C10H8's band gap is 5.0 eV. LuCoC2 has a band gap of 0 eV. It is a metal.